According to lab measurements, HgSe (F-43m) has an elastic constant C12 of 46.4 GPa. According to lab measurements, GaPO4 (P3121) has an elastic constant C12 of 21.8 GPa. In the laboratory, SrTiO3 (Pm-3m, 300 K) shows an elastic constant C12 of 102.7 GPa. According to lab measurements, Mg3Al2(SiO4)3 (Ia-3d) has an elastic constant C12 of 111.1 GPa. In the laboratory, UCoAl (P-62m, hexagonal ZrNiAl-type, 200 K) shows an elastic constant C12 of 52.7 GPa. In the laboratory, AgI (P63mc, 295 K) shows an elastic constant C12 of 21.3 GPa. According to lab measurements, CaWO4 (I41/a, 4.2 K) has an elastic constant C12 of 65.9 GPa. In the laboratory, InSb (F-43m, 300 K) shows an elastic constant C12 of 36.5 GPa.